Reported measurements

composition & method & unit cell \\
\hline
BaSi2O5 (C2/c) & experiment & 15.2 Å³ per atom \\
SnHC2O3 (C2/m) & experiment & 12.7 Å³ per atom \\
I2O5 (P21/c) & experiment & a = 11.04 Å, b = 5.06 Å, c = 8.13 Å \\
KAuSe (Cmcm) & experiment & a = 6.49 Å, b = 8.11 Å, c = 6.67 Å, 29.3 Å³ per atom \\
Cs2SnAs2 (Ibam) & experiment & a = 7.73 Å, b = 14.66 Å, c = 6.95 Å, 39.4 Å³ per atom \\
Nb3CuO8 (P21/c) & experiment & 11.7 Å³ per atom \\
AgC2O5N5H4 (Cc, 298 K) & experiment & 10.3 Å³ per atom \\
Gd3NiGaS7 (P63, powder) & experiment & a = 9.6 Å \\
Ta2NiO6 (P42/mnm) & experiment & a = 4.72 Å, c = 9.15 Å, 11.3 Å³ per atom \\
Ca2BN2F (Pnma) & experiment & a = 9.18 Å, b = 3.65 Å, c = 9.97 Å, 13.9 Å³ per atom \\
H3IrC3I2O2 (P-1, 293 K) & experiment & 18.4 Å³ per atom \\
La4Ge3 (I-43d) & experiment & a = 9.36 Å \\
Re2Sb4O13 (P-1, 295 K) & experiment & 15.8 Å³ per atom \\
LiCrP2O7 (P21, 296 K) & experiment & 11.4 Å³ per atom \\
LaPtCd (P-62m, powder) & experiment & a = 7.68 Å \\
NaIO2F2 (Cmcm) & experiment & a = 6.93 Å \\
C10H28Cl4P4Si (P-1, 100 K) & experiment & 11.1 Å³ per atom \\
BaPSe3 (P21/c) & experiment & a = 7.05 Å \\
CuH16C6Br4N2 (P-1, 293 K) & experiment & 12.0 Å³ per atom \\
FePO4 (P21/c, 295 K) & experiment & 13.7 Å³ per atom \\
C5H4O3 (P21/c, 293 K) & experiment & a = 5.19 Å, b = 5.89 Å, c = 16.22 Å \\
MgZn2 (P63/mmc) & experiment & a = 5.15 Å, c = 8.48 Å, 16.2 Å³ per atom \\
Nd5Co19B6 (P6/mmm) & experiment & c = 16.65 Å \\
TaAlNi2 (Fm-3m) & experiment & a = 5.96 Å \\
BaCuAs (P63/mmc) & experiment & a = 4.37 Å \\
RbSn (I41/acd, 295 K) & experiment & a = 11.76 Å, c = 19.21 Å, 41.5 Å³ per atom \\
V4GaSe8 (F-43m) & experiment & a = 10.13 Å, 20.0 Å³ per atom \\
FePH3C2O4 (Pmn21, 293 K) & experiment & a = 5.7 Å, b = 9.78 Å, c = 4.8 Å, 12.2 Å³ per atom \\
Zr2Ni7 (C2/m) & experiment & a = 4.7 Å \\
Ba0.6K0.4Fe2As2 (I4/mmm, tetragonal ThCr2Si2-type, 15 K) & experiment & a = 3.9 Å, c = 13.25 Å \\
SmFe10Mo2 (I4/mmm) & experiment & a = 8.59 Å, c = 4.8 Å \\
Os0.75Pt0.25 (P63/mmc) & experiment & a = 2.74 Å, c = 4.39 Å \\